Laboratory data

| composition | value [mol % Bi4S3], experimental |
|---|---|
| Bi4Se3 (R-3m, 573 K): Solubility limit of S in Bi4Se3 at 300 °C: the largest share of the Se that S can replace in single-phase Bi4(Se,S)3, the solid solution running from pure Bi4Se3 up to this limit | 65 |